Reported measurements

By experiment, one obtains for TiCoSi (Pnma, powder) a unit cell of a = 6.1 Å.
By experiment, one obtains for Zr0.8349Sc0.1651O1.9174 (P42/nmc, nanostructure) a unit cell of c = 5.09 Å.
By experiment, one obtains for BaNd2CuO5 (P4/mbm) a unit cell of a = 6.695 Å, c = 5.819 Å, 14.49 Å³ per atom.
Measurements on CoTeMoO6 (P21212, 293 K) yield a unit cell of c = 8.84 Å.
Measurements on Na5ErW4O16 (I41/a, 300 K) yield a unit cell of a = 11.426 Å, c = 11.324 Å, 14.21 Å³ per atom.
By experiment, one obtains for SrSm2Al2O7 (I4/mmm) a unit cell of a = 3.716 Å, c = 19.876 Å.
Measurements on ErHg2 (P6/mmm) yield a unit cell of a = 4.79 Å, c = 3.442 Å, 22.80 Å³ per atom.
By experiment, one obtains for ZrTe2 (P-3m1) a unit cell of c = 6.625 Å.
Measurements on Mg3(PO4)2 (P21/c, powder) yield a unit cell of a = 5.075 Å, b = 8.236 Å, c = 8.831 Å.
Measurements on HoIO (P4/nmm) yield a unit cell of a = 3.915 Å, c = 9.186 Å.
By experiment, one obtains for GeS (Pnma, 295 K) a unit cell of a = 10.47 Å, b = 3.64 Å, c = 4.3 Å.
By experiment, one obtains for FeS (P4/nmm, tetragonal P4/nmm, 300 K) a unit cell of a = 3.679 Å, c = 5.032 Å.
By experiment, one obtains for La2Mn2Se2O3 (I4/mmm, powder, 295 K) a unit cell of c = 18.85 Å.
By experiment, one obtains for Ni2P (P-62m) a unit cell of a = 5.859 Å, c = 3.382 Å, 11.17 Å³ per atom.
Measurements on Fe2TeSe (P4/nmm) yield a unit cell of c = 6.03 Å.
By experiment, one obtains for La0.4Y1.6MgTi0.998Mn0.002O6 (P21/c) a unit cell of a = 5.341 Å, b = 5.589 Å.
Measurements on In2Sb2H16C4S7N2 (C2/c, 296 K) yield a unit cell of 14.63 Å³ per atom.
By experiment, one obtains for Na2C12O7N2H16S2Br2 (C2, 293 K) a unit cell of 11.92 Å³ per atom.
By experiment, one obtains for CdH9C4N2Cl3O (P21/c, 293 K) a unit cell of 12.58 Å³ per atom.
By experiment, one obtains for Bi2Te (P-3m1, powder) a unit cell of a = 4.468 Å.
By experiment, one obtains for C11H8AuCl2N (Cc, 293 K) a unit cell of 11.93 Å³ per atom.
By experiment, one obtains for ErSn1.08Ge0.92 (Cmcm, 120 K) a unit cell of a = 4.209 Å, b = 16.006 Å, c = 4.029 Å.
By experiment, one obtains for LaCO3F (P-62c, powder, hexagonal bastnäsite, 298 K) a unit cell of a = 7.187 Å, c = 9.833 Å.
Measurements on SbSBr (Pnma) yield a unit cell of a = 8.178 Å, b = 3.934 Å, c = 9.7 Å, 26.01 Å³ per atom.